Measured properties

composition	value (measured) [Se fraction x in Ag2Te1-xSex]
Ag2Te (P21/c): Highest Se fraction x, among samples made in steps of 0.2, at which Ag2Te1-xSex keeps the monoclinic structure of Ag2Te when Se replaces Te; samples with x = 0.4 and above are orthorhombic, so the boundary lies between 0.2 and 0.4	0.2